| Compound | Band-gap energy (eV) |
|---|---|
| PbMo6Se8 | 0 |
| Tl2CdGeSe4 | 1.71 |
| Zn0.92Cd0.08Se | 2.61 |
| CsCdDySe3 | 2.57 |